| Compound | Eg (eV) |
|---|---|
| Ba₂La₂Zn(WO₆)₂ | 3.75 |
| LaNi₁₂B₆ | 0 |
| La₄Ti₃O₁₂ | 3.9 |
| LaCu₆ | 0 |